composition	unit cell (experimental)
Ba0.1Sr0.9MoO4 (I41/a)	a = 5.41 Å
RbAlO2 (Fd-3m)	a = 7.91 Å, 15.47 Å³ per atom
Sc6FeTe2 (P-62m, polycrystal, 295 K)	a = 7.683 Å
Ba2CaReO6 (Fm-3m, 295 K)	a = 8.371 Å
TlIn3S5 (C2/m)	23.56 Å³ per atom
H14C4S3N4O4 (Pbcn, 295 K)	a = 11.325 Å, b = 8.39 Å, c = 12.604 Å, 10.32 Å³ per atom
CoSi (P213, cubic chiral B20 (FeSi type), 300 K)	a = 4.444 Å
NdCuSb2 (P4/nmm)	a = 4.29 Å, c = 10.067 Å
NaSe2 (I-42d)	a = 10.193 Å, c = 12.218 Å, 26.44 Å³ per atom
NaSbSe2 (Fm-3m)	a = 5.97 Å
C13H8S (P2/c, 173 K)	10.57 Å³ per atom
Rb2IrCl6 (Fm-3m, powder)	a = 9.916 Å
ZnH18C6N2Cl2O2 (P21)	10.12 Å³ per atom
TaO (Fm-3m)	a = 4.38 Å, 10.50 Å³ per atom
NaBr (Fm-3m, 305 K)	a = 5.974 Å, 26.65 Å³ per atom
PRu2 (Pnma)	a = 5.902 Å, b = 3.859 Å, c = 6.896 Å, 13.09 Å³ per atom
SnS1.6Se0.4 (P-3m1, CdI2-type layered)	a = 3.7 Å
C14H18CoN2O5 (P1, 296 K)	9.80 Å³ per atom
Rb2TiGe3O9 (P-3c1)	a = 12.19 Å, c = 10.14 Å, 14.50 Å³ per atom
Ba2NdPaO6 (Fm-3m, powder)	a = 8.84 Å
NdSb2Pd (P4/nmm)	a = 4.44 Å, c = 9.703 Å
AlH9C3O9 (R-3, 150 K)	a = 9.554 Å, c = 16.965 Å, 10.16 Å³ per atom
CuSO4 (Pnma, 100 K)	a = 8.396 Å, b = 6.676 Å, c = 4.827 Å, 11.27 Å³ per atom
LiON3H2 (P63/mcm)	a = 9.24 Å, c = 5.601 Å, 9.86 Å³ per atom